Measured properties

As measured, Sb2S2O (P-1) is found to have a unit cell of 22.0 Å³ per atom.
As measured, LiNiGaF6 (P42/mnm) is found to have a unit cell of c = 9.03 Å.
As measured, VO2 (Pnma) is found to have a unit cell of a = 9.39 Å, b = 2.93 Å, c = 4.89 Å, 11.2 Å³ per atom.
YbRh1.46Co0.54Si2 (I4/mmm) was studied experimentally, and its unit cell equals a = 3.98 Å, c = 9.8 Å.
As measured, WSe2 (P63/mmc) is found to have a unit cell of a = 3.28 Å, c = 12.95 Å.
H11C5S2N5 (P21/c, 296 K) was studied experimentally, and its unit cell equals 10.2 Å³ per atom.
Na2CoScF7 (Imma) was studied experimentally, and its unit cell equals b = 10.55 Å.
GdAg (Pm-3m) was studied experimentally, and its unit cell equals a = 3.67 Å, 24.8 Å³ per atom.
CaPb3 (Pm-3m) was studied experimentally, and its unit cell equals a = 4.9 Å.
PtAsS (P213) was studied experimentally, and its unit cell equals a = 5.93 Å.
CuCl3O2 (P21/c) was studied experimentally, and its unit cell equals 24.4 Å³ per atom.
As measured, Sr2CuTe0.9W0.1O6 (I4/m) is found to have a unit cell of a = 5.43 Å, c = 8.46 Å.
RbCrH4C4O10 (C2/m, 293 K) was studied experimentally, and its unit cell equals 12.2 Å³ per atom.
Er4Rh7Sb6 (Im-3m) was studied experimentally, and its unit cell equals a = 8.68 Å.
EuCu2As2 (I4/mmm, powder, ThCr2Si2-type body-centred tetragonal, 300 K) was studied experimentally, and its unit cell equals c = 10.17 Å.
FeI2 (P-3m1) was studied experimentally, and its unit cell equals a = 4.03 Å.
Ag5SbS4 (Cmc21, 293 K) was studied experimentally, and its unit cell equals a = 7.83 Å, b = 12.46 Å, c = 8.53 Å.
EuAgAs (P63/mmc) was studied experimentally, and its unit cell equals a = 4.52 Å, c = 8.11 Å, 23.9 Å³ per atom.
As measured, ZrAl3 (I4/mmm) is found to have a unit cell of a = 4 Å, c = 17.28 Å, 17.3 Å³ per atom.
K3U3Si2O13 (P-62c, 293 K) was studied experimentally, and its unit cell equals a = 9.54 Å, c = 8.34 Å, 15.6 Å³ per atom.
As measured, Eu5Sn3S12 (Pmc21) is found to have a unit cell of a = 3.92 Å, b = 20.22 Å, c = 11.51 Å, 22.8 Å³ per atom.
EuMnSbF (P4/nmm, 293 K) was studied experimentally, and its unit cell equals a = 4.31 Å, c = 9.44 Å, 21.9 Å³ per atom.
As measured, LaRuAsO (P4/nmm) is found to have a unit cell of a = 4.12 Å.
FeS2 (Pnnm) was studied experimentally, and its unit cell equals a = 4.44 Å, b = 5.41 Å, c = 3.38 Å, 13.5 Å³ per atom.